Experiment gives CrBr3 (R-3, powder, rhombohedral BiI3 type, hexagonal setting, 300 K) a unit cell of a = 6.302 Å, c = 18.332 Å.